[lab-measured] SiC (P63mc, 4-layer polytype, film): relative lattice mismatch (contraction positive) of a 4H-SiC epilayer with 2.6e18 N atoms per cm3 against its p-type 4H-SiC substrate: value = 4 x 10^-5